$E_g$(Na2Ga2GeS6) = 3.29 eV. Ga2Te3's band gap is 1.1 eV. LiGaS2 and (Al0.17Ga0.83)2O3 have band gaps of 4.15 and 4.98 eV, respectively. The conduction band of GaPO4 lies 7.1 eV above its valence band. CsGaSe3 is known to have a band gap of approximately 2.17 eV. The valence and conduction bands of Ag0.5Ga0.5Ge0.5Se2 are separated by around 1.86 eV. It takes around 1.23 eV to lift an electron across the band gap of CuGaTe2. Dy3GaS6's band gap is 2.8 eV. GaFeO3's band gap is 2.7 eV.